Measured properties

As measured, LiLa2ReO6 (P21/c, powder, 295 K) is found to have a unit cell of a = 5.583 Å, b = 5.676 Å.

KTbGeS4 (P21, 298 K) was studied experimentally, and its unit cell equals a = 6.471 Å, b = 6.645 Å, c = 8.623 Å.

AgC3O2NH (P43, 293 K) was studied experimentally, and its unit cell equals a = 7.686 Å, c = 11.947 Å, 11.03 Å³ per atom.

As measured, Nb2AlC (P63/mmc, powder, 211 MAX phase) is found to have a unit cell of c = 13.83 Å.

CoSnF6 (R-3, powder) was studied experimentally, and its unit cell equals c = 13.93 Å.

KCuC2 (P42/mmc, powder) was studied experimentally, and its unit cell equals c = 7.622 Å.

As measured, ScPo (P63/mmc) is found to have a unit cell of a = 4.206 Å, c = 6.92 Å, 26.50 Å³ per atom.

C8H14O12Zn (P-1, 298 K) was studied experimentally, and its unit cell equals 9.15 Å³ per atom.